Ca2Si3Ni (P6/mmm) by measurement -> unit cell a = 3.988 Å, c = 4.346 Å
BaH2O2 (P21/c, 100 K) by measurement -> unit cell 12.37 Å³ per atom
PrZr3F15 (R3m, 293 K) by measurement -> unit cell a = 12.316 Å, c = 6.115 Å, 14.09 Å³ per atom
In1.881Fe0.119O3 (R-3c, nanostructure) by measurement -> unit cell a = 5.459 Å, c = 14.361 Å
Fe0.768Ni0.192Cr0.04 (Im-3m) by measurement -> unit cell a = 2.864 Å
FeS (P4/nmm, film, 2 layers, 4.6 K) by measurement -> unit cell a = 3.69 Å
SnS0.08Se0.92 (Pnma) by measurement -> unit cell a = 11.499 Å, b = 4.154 Å, c = 4.437 Å
MnZnMo3O8 (P63mc, 298 K) by measurement -> unit cell a = 5.789 Å, c = 10.06 Å
DyAgGe (P-62m) by measurement -> unit cell a = 7.114 Å, c = 4.206 Å, 20.48 Å³ per atom
Ba4Fe2S4I5 (I4/m, 153 K) by measurement -> unit cell a = 13.758 Å, c = 5.126 Å, 32.34 Å³ per atom
VTeH8C3NO5 (P-1, 100 K) by measurement -> unit cell 10.21 Å³ per atom
CeTi2O6 (C2/c) by measurement -> unit cell 12.28 Å³ per atom
SrPdCd2 (Cmcm) by measurement -> unit cell a = 4.435 Å
B2F4 (P21/c) by measurement -> unit cell b = 6.53 Å
CuAsPbS3 (Pmn21) by measurement -> unit cell a = 7.634 Å, b = 8.076 Å, c = 8.737 Å, 22.44 Å³ per atom
TaFe(PbO3)2 (Pm-3m) by measurement -> unit cell a = 4.007 Å
K2IrCl6 (Fm-3m, powder, 300 K) by measurement -> unit cell a = 9.771 Å
YAlSi (Cmcm, powder) by measurement -> unit cell a = 3.995 Å, b = 10.298 Å, c = 5.708 Å
MnO2 (Pnma, powder, 298 K) by measurement -> unit cell a = 9.273 Å, b = 2.864 Å, c = 4.522 Å
ErMnO3 (Pnma, powder, 300 K) by measurement -> unit cell b = 7.341 Å
C6H4O3NCl (P-1, 293 K) by measurement -> unit cell 11.85 Å³ per atom
SmAu4Cd2 (I4/mmm, powder) by measurement -> unit cell a = 7.107 Å
LaTe (Fm-3m) by measurement -> unit cell a = 6.435 Å
Bi0.9Sb0.1 (R-3m, rhombohedral A7) by measurement -> unit cell a = 4.539 Å, c = 11.847 Å